The band gap of Ta₇Fe₃B₈ is 0 eV, as it is metallic. Ta₄Pd₃Te₁₆ is a metal (Eg = 0 eV).